Going from Li₂ZnSiS₄ to ZnF₂, the band gap rises from 3.9 eV to 7.0 eV. For Zn0.95Mg0.05O, the band gap is around 3.26 eV. For Na₂ZnGe₂S₆, $E_g$ = 3.25 eV. For Sr(ZnGe)₂, the band gap is zero. The accepted value for the band gap of Zn₃Pb₃TeV₂O₁₄ is around 3.68 eV. Consider Cu2.10Zn1.02Ge0.77Si0.20Se4, which has a band gap of about 1.41 eV. Take the band gap of BaZn₂As₂ to be about 0.23 eV. Another example is Zn₃In₂S₆, with a band gap of about 2.81 eV. SmZnAsO is a semiconductor. Its band gap is approximately 1.9 eV.